| Compound | E_g (eV) |
|---|---|
| HoNi0.92Sb | 0.15 |
| TiNi2Sn | 0 |
| LaNi | 0 |
| nickel monosilicide (NiSi) | 0 |